Table 3. Band gap of some solids
Material	$E_g$ (eV)
CsPbBr2.4Cl0.6	2.41
Nb₃Cl₈	1.12
BiSbYO₄Cl	2.35
CsEuCl₃	2.91
Ca₂FeClO₃	2.19
CuHgSCl	1.52